YbCdSn has no energy gap: it is a metal. Pd₃Sn₂ is a metal, with no energy gap. PbSnS₂ has an energy gap of around 1.05 eV. Nb₆Sn₅ is a metal, with no energy gap. Cs2SnCl5.6Br0.4 has a 3.87 eV energy gap. Cu₂BaSnS₄ (Eg = 1.95 eV) is a semiconductor. The energy gap of CsSn0.28Ge0.72Br3 is approximately 2.3 eV. CaSnN₂ and SrZnSnS₄ have energy gaps of 2.3 and 2.83 eV, respectively. For Ge0.825Sn0.175, the energy gap is 0.38 eV.